By experiment, one obtains for Ti0.27V0.73 (Im-3m, 298 K) an elastic constant C44 of 41.48 GPa.

By experiment, one obtains for LiI (Fm-3m, at room temperature) an elastic constant C44 of 14.2 GPa.

Measurements on Nb0.56Mo0.44 (Im-3m, 298 K) yield an elastic constant C44 of 51.25 GPa.

By experiment, one obtains for AgGaS2 (I-42d) an elastic constant C44 of 24.9 GPa.

By experiment, one obtains for Er (P63/mmc, 295 K) an elastic constant C44 of 27.4 GPa.

Measurements on CaF2 (Fm-3m, 298 K) yield an elastic constant C44 of 33.8 GPa.

Measurements on Ti (P6/mmm, 300 K) yield an elastic constant C44 of 70.5 GPa.

By experiment, one obtains for Ca5P3O12F (P63/m) an elastic constant C44 of 42.75 GPa.